Niobium(V) chloride (NbCl5) is a semiconductor. Its band gap is 2.7 eV.

Hg3S2Cl2 has a 2.56 eV band gap.

Another example is CsPbBr0.6Cl2.4, with a band gap of 2.79 eV.

Another example is Gd3WO6Cl3, with a band gap of around 3.65 eV.